- Pb (Fm-3m, polycrystal, 295 K): ratio of a polycrystal's electrical resistance at a nearly hydrostatic pressure of 10,000 kgf/cm2 (0.98 GPa) to that at 1 atm, at room temperature, not corrected for the change of the sample's dimensions: value (measured) 0.873 1
- NaBSi3O8 (P-1, triclinic feldspar, B ordered in T1o, 300 K): K0' from free third-order Birch-Murnaghan fit (K0 = 71 GPa): value (measured) 3.3 1
- Hf (P63/mmc, hcp (alpha), 300 K): B0' from third-order Birch-Murnaghan fit: value (measured) 3.0423 1
- KCl (Fm-3m): Elasto-optic constant p12 at 10.6 micrometres: change of 1/n^2 for light polarised along a cube axis per unit strain along a perpendicular cube axis (tensile strain positive; a positive value means stretching lowers the refractive index): value (measured) 0.15 1
- BN (P63/mmc, powder, hexagonal layered, AA' stacking, 300 K): K0', third-order Birch-Murnaghan, 0-9.5 GPa: value (measured) 11.4 1
- CaTe (Fm-3m): Volume of rock-salt (B1) CaTe at its transition to the CsCl-type structure (35 GPa), as a fraction of its zero-pressure volume, V/V0: value (measured) 0.703 1
- PbSe (Fm-3m, powder, 298 K): Compression of rock-salt PbSe under hydrostatic pressure: pressure derivative of the bulk modulus K' = dK/dP (positive = stiffens) from a third-order Birch-Murnaghan fit of cell volume over 0-5.2 GPa at 298 K, with K0 = 47.9 GPa: value (measured) 5.4 1
- Th (Fm-3m, 300 K): Volume per atom of body-centred tetragonal (I4/mmm) Th at 300 GPa and 300 K, as a fraction V/V0 of that of fcc Th at ambient pressure: value (measured) 0.4 1